RbNi2Se2 has no forbidden gap: it is a metal. InNi3 is metallic, so its forbidden gap is 0 eV. What is the forbidden gap of YNi5? It has none, as it is a metal. The forbidden gap of NiMn is 0 eV, as it is metallic. Li0.016Ni0.984O has a forbidden gap of 3.85 eV. NiBr2 is a wide-gap material whose forbidden gap is about 3.5 eV.